Table 7. Gap of some solids
Material	Eg (eV)
Hf3Ge2	0
Ho(FeGe)2	0
Cs2HgGe3S8	3.27
CeRhGe3	0
Cu2.03Zn1.04Ge0.66Si0.31Se4	1.47
GeI2	2.59
Cu0.635Ga0.62Ge0.375S2	2.29
Rb4GeP4S12	3.0
Tl2HgGeSe4	1.28
Cs2CdGe3Se8	2.49